HfN (Fm-3m, 2273 K): Solubility limit of oxygen on the nitrogen site of rock-salt HfN at 2000 °C, as the largest x in single-phase HfN1-xOx by measurement -> value 0.25 fraction of anion sites